Li4P2S6 is characterized by a band gap of 3.74 eV. GaP is a semiconductor with a band gap of approximately 2.26 eV. Going from NiPS3 to Pb2P2Se6, the band gap rises from 1.6 eV to 1.88 eV. SiP2 has a 2.0 eV band gap. How wide is the band gap in CaCd2P2? It's 1.58 eV. For B6P, E_g = 3.3 eV. Ga1.04In0.96P2 (E_g = 1.9 eV) is a semiconductor. It takes approximately 2.42 eV to lift an electron across the band gap of AgAlP2Se6. Consider LiZnP, which has a band gap of around 2.04 eV.